{"formula": "SnO2 (Pbcn, powder)", "source": "measured", "bulk modulus [GPa]": 199}
{"formula": "RbBr (Pm-3m, extrapolated to zero pressure, where this structure is unstable, at 300 K, by x-ray diffraction under compression, on a polycrystal)", "source": "measured", "bulk modulus [GPa]": 16.3}
{"formula": "ZrSiTe (P4/nmm)", "source": "measured", "bulk modulus [GPa]": 40.9}
{"formula": "Sr2MnO4 (I4/mmm, layered perovskite)", "source": "measured", "bulk modulus [GPa]": 129}
{"formula": "Sc0.9Zr0.1F3.1 (Pm-3m, 298 K)", "source": "measured", "bulk modulus [GPa]": 67}
{"formula": "Mo (Im-3m, body-centred cubic)", "source": "measured", "bulk modulus [GPa]": 260.8}
{"formula": "Pt (Fm-3m, 0 K)", "source": "measured", "bulk modulus [GPa]": 288.4}
{"formula": "CaSnO3 (Pnma)", "source": "measured", "bulk modulus [GPa]": 163}
{"formula": "Ir5B4 (I41/a, powder)", "source": "measured", "bulk modulus [GPa]": 310}
{"formula": "WC (P-6m2)", "source": "measured", "bulk modulus [GPa]": 384}
{"formula": "La(P3Ru)4 (Im-3, powder)", "source": "measured", "bulk modulus [GPa]": 172}
{"formula": "SiO2 (C2/c, coesite-I (monoclinic))", "source": "measured", "bulk modulus [GPa]": 103}